Gap
- SrMnGe2O6: 3.39 eV
- Na0.5Bi2.5Nb2O9: 3.46 eV
- FeOCl: 1.9 eV
- LuFeO3: 2.06 eV
- UO2: 2.1 eV
- Sr2Ta2O7: 4.6 eV